Cs2ZnSn3Se8 has a 2.12 eV bandgap.

SnS0.34Se1.66 has a 1.41 eV bandgap.